Experimental results

When AgIn2 (I4/mcm) is measured, the unit cell is a = 6.881 Å, c = 5.62 Å.

Researchers measured Tl2TeI6 (P21/c, powder) and found that its unit cell is a = 7.765 Å, b = 8.174 Å, c = 13.756 Å.

When YF3 (Pnma) is measured, the unit cell is a = 6.353 Å, b = 6.85 Å, c = 4.393 Å, 11.95 Å³ per atom.

Researchers measured C29H23OP (Cc, 273 K) and found that its unit cell is 10.57 Å³ per atom.

Researchers measured C (Fd-3m, 323 K) and found that its unit cell is a = 3.567 Å, 5.67 Å³ per atom.

When FeH16C4N2Cl4 (Pbca, 110 K) is measured, the unit cell is a = 7.101 Å, b = 21.66 Å, c = 7.298 Å, 10.39 Å³ per atom.

Researchers measured KEuGe2O6 (C2/c, 293 K) and found that its unit cell is 14.78 Å³ per atom.

When BaTiO3 (P4mm, powder, tetragonal perovskite) is measured, the unit cell is a = 3.999 Å, c = 4.039 Å.